Some typical values of the band-gap energy are 0.9 eV for Ca2Sn, 0.61 eV for Ge0.946Sn0.054, 1.87 eV for SnS1.7Se0.3, 2.2 eV for Li2CdSnSe4, 3.9 eV for Cs2SnCl6 and 3.4 eV for SnBr2.